| compound | unit cell, measured |
|---|---|
| La11Ni4In9 (Cmmm, polycrystal) | c = 3.838 Å |
| Ag3As0.8426Sb0.1574S3 (R3c, 299 K) | a = 10.847 Å, c = 8.704 Å |
| Mn2Fe3Si3 (P63/mcm, powder, 270 K) | a = 6.833 Å, c = 4.743 Å |
| Sm2In0.57Li0.43Ge2 (P4/mbm, Mo2FeB2-type tetragonal, 300 K) | a = 7.383 Å, c = 4.27 Å |
| PH5NO3 (Pccn, 210 K) | a = 7.237 Å, b = 11.484 Å, c = 9.373 Å, 9.74 Å³ per atom |
| CeVO4 (I41/amd) | a = 7.4 Å, c = 6.497 Å, 14.83 Å³ per atom |
| Sc0.98Er0.02AlO3 (Pnma, 295 K) | b = 7.205 Å |
| V0.9Ti0.1 (Im-3m) | a = 3.046 Å |
| Cs2CoBr4 (Pnma, orthorhombic, 0.1 K) | a = 10.137 Å, b = 7.593 Å, c = 13.281 Å |
| ZrAl3 (I4/mmm) | a = 4.006 Å, c = 17.284 Å, 17.34 Å³ per atom |
| K3LuV2O8 (P-3m1, 293 K) | a = 5.855 Å, c = 7.578 Å, 16.07 Å³ per atom |
| Nd2P2AuO (C2/m, 293 K) | 19.65 Å³ per atom |
| FeSnF6 (R-3) | a = 5.27 Å, c = 14.063 Å, 14.09 Å³ per atom |
| MgS (F-43m, film) | a = 5.619 Å |
| Ni0.25Co0.75Al2O4 (Fd-3m, nanostructure) | a = 8.105 Å |
| CuH20S2N2O14 (P21/c, 10 K) | 8.68 Å³ per atom |
| C3H5O2N7 (Cc, 173 K) | 9.75 Å³ per atom |
| C3H2N2 (P-1, 173 K) | 10.11 Å³ per atom |
| Cs2UCl4O2 (C2/m, 100 K) | 28.58 Å³ per atom |
| ZnBr2 (I41/acd) | a = 11.389 Å, c = 21.773 Å, 29.42 Å³ per atom |
| B5H12NO12 (Aea2, 93 K) | a = 11.304 Å, b = 11.02 Å, c = 9.152 Å, 9.50 Å³ per atom |
| C6H6O6NCl (P21/c, 103 K) | 10.80 Å³ per atom |
| CaSi2 (R-3m, powder, 6R polytype, hexagonal setting) | a = 3.856 Å, c = 30.643 Å |
| PrAu4Cd2 (I4/mmm, powder) | a = 7.124 Å |
| Fe2P3H3O9 (P63/m) | a = 8.037 Å, c = 7.352 Å, 12.10 Å³ per atom |
| Al2SiO4.58F1.42H0.58 (Pnma) | a = 8.823 Å |
| C23H25NO4 (P-1, 173 K) | 9.66 Å³ per atom |
| H5C5NO (C2/c, 100 K) | 9.71 Å³ per atom |
| CaMn2Ge2 (I4/mmm) | a = 4.17 Å, c = 10.88 Å |
| C5H2NCl3 (P21/c, 298 K) | 15.49 Å³ per atom |
| SrVHO2 (P4/mmm, film, 55 nm) | a = 3.92 Å, c = 3.68 Å |
| H10PdC6S4 (P4/n, 293 K) | a = 13.089 Å, c = 6.164 Å, 12.57 Å³ per atom |